Some typical values of the band gap are 0 eV for Cu3Pd and 1.43 eV for Cu2GeS1.8Se1.2.